Band gap
- CuGaSe0.75Te1.25: 1.44 eV
- GaAs0.25Sb0.75: 0.68 eV
- SrGa2Te4: 0.93 eV
- gallium monosulfide: 2.5 eV
- cadmium selenogallate (CdGa2Se4): 2.43 eV
- gallium orthotantalate: 4.61 eV
- gallium telluride: 1.66 eV
- GdBi2ClO4: 2.34 eV
- Gd3Ga3Al2O12: 5.96 eV
- gadolinium fluorosulfide: 2.53 eV